It takes around 2.21 eV to lift an electron across the band gap of Rb₃Ta₂AsS₁₁. For CsTaGeS₅, E_g = 1.99 eV. TaIrSn is a semiconductor with a band gap of 2.4 eV. For LiNb0.75Ta0.25O3, the band gap is about 4.1 eV. The band gap in Ba₃Ta₂Se₉ amounts to 1.6 eV. How wide is the band gap in KTa0.5Nb0.5O3? It's 3.6 eV.